Band-gap energy
- LiEuAsS₃: 2.0 eV
- Sr₂SnSe₃F₂: 2.24 eV
- CF0.5: 2.2 eV
- LaF₃: 9.7 eV
- NiF₂: 9.0 eV
- U₃F₁₂(H₂O): 3.8 eV
- AlF₃: 11.0 eV
- RbCaF₃: 10.9 eV
- EuAgSeF: 2.11 eV
- K₃WO₃F₃: 4.3 eV